CePd2Si2
Band gap: 0 eV

Ba2In2Si3O10S
Band gap: 4.64 eV